Table 2. Band-gap energy of some solids
Material	Eg (eV)
YbV2BiO8	2.6
vanadium(IV) carbide	0